KSnSb is a semiconductor with an energy gap of 0.54 eV. For lead tin tetrafluoride (PbSnF4), Eg = 3.5 eV. The accepted value for the energy gap of Ba2SnS5 is 2.38 eV. Eg(Ag8SnSe6) = 0.82 eV.